Table 9. Energy gap of some solids
Material	$E_g$ (eV)
CaAs3	0.17
KFe2As2	0
AgCdAsS3	2.2
RuAsS	1.2